The valence and conduction bands of ErV2BiO8 are separated by approximately 2.63 eV. Li2SnTeO6 ($E_g$ = 4.0 eV) is a wide-gap material. The accepted value for the bandgap of Sr2CdTeO6 is 3.8 eV. CaTaO2N has a 2.4 eV bandgap. Take the bandgap of V5O9 to be 0.2 eV. SrIrO3 is a metal ($E_g$ = 0 eV).